TaSe2 is a metal, with no band gap.

Ta2NiS5 is known to have a band gap of 0.27 eV.